Table 5. Gap of some solids
Material	E_g (eV)
Cd0.277Hg0.723Te	0.2
Cd0.2595Hg0.7405Te	0.16